NiWO4 (P2/c, powder) was studied experimentally, and its static permittivity equals 12.4.
As measured, BaTi4O9 (Pmmn, polycrystal) is found to have a static permittivity of 37.3.
As measured, CrN (Fm-3m) is found to have a static permittivity of 53.
As measured, CdS (P63mc, in the basal plane) is found to have a static permittivity of 8.28.
As measured, Zn2GeO4 (R-3, polycrystal) is found to have a static permittivity of 7.02.
As measured, SrWO4 (I41/a, powder) is found to have a static permittivity of 8.6.
As measured, Ba0.8Ca0.2MoO4 (I41/a) is found to have a static permittivity of 9.8.
As measured, DyTaO4 (P2/c, ceramic, M'-type fergusonite, P2/a, 300 K) is found to have a static permittivity of 19.9.
MgTi2O5 (Cmcm, powder) was studied experimentally, and its static permittivity equals 17.4.
As measured, MgAl2O4 (Fd-3m, polycrystal, 96.6% dense, 295 K) is found to have a static permittivity of 7.9.
Mn2SiO4 (Pnma, along c) was studied experimentally, and its static permittivity equals 8.79.
Y2SiO5 (C2/c, least principal value) was studied experimentally, and its static permittivity equals 9.8.